| Material | $E_g$ (eV) |
|---|---|
| PrVO4 | 3.06 |
| PrRu4Sb12 | 0 |